- Ce2O3 (P-3m1, at an unstated temperature, on a single crystal): optical gap (experimental) 2.4 eV
- DyOCl (P4/nmm, powder, tetragonal PbFCl-type, diffuse reflectance spectroscopy): optical gap (experimental) 5.72 eV
- Cs2SnCl6 (Fm-3m, powder, cubic vacancy-ordered perovskite, optical absorption): optical gap (experimental) 4.4 eV
- CsPb2Br5 (I4/mcm, powder, tetragonal, UV-visible absorption spectroscopy): optical gap (experimental) 3.26 eV
- BaCu2GeSe4 (P3121, at an unstated temperature): optical gap (experimental) 1.91 eV
- Sr3Ti2O7 (I4/mmm, taken as an indirect gap, at an unstated temperature, by photocurrent spectroscopy): optical gap (experimental) 3.22 eV
- Ag3CuS2 (I41/amd, at room temperature, by diffuse reflectance, on a powder): optical gap (experimental) 1.05 eV
- Rb2Gd4Cu4S9 (C2/m, at an unstated temperature, by diffuse reflectance): optical gap (experimental) 1.94 eV
- WSe1.26Te0.74 (P-6m2, 1 layer, photoluminescence of the neutral exciton, 0 K): optical gap (experimental) 1.52 eV
- SmScO3 (Pnma, from extrapolating the direct absorption edge, at an unstated temperature, by spectroscopic ellipsometry, on a film): optical gap (experimental) 5.55 eV
- YFeO3 (Pnma, assuming a direct gap, at an unstated temperature, from a Tauc plot of absorption, on a nanopowder): optical gap (experimental) 2.42 eV
- Mo0.5W0.5Se2 (P-6m2, film, 1 layer, micro-photoluminescence, 12 K): optical gap (experimental) 1.63 eV